What is the band gap of UPt4Ir? It has none, as it is a metal. Ca3Ir4Sn13 is a metallic conductor, and has no band gap. Ir2Y is a metal ($E_g$ = 0 eV). TiIrSb exhibits a band gap of approximately 2.4 eV. The conduction band of mercury indium selenide (HgIn2Se4) lies 1.45 eV above its valence band. V3In is a metal ($E_g$ = 0 eV).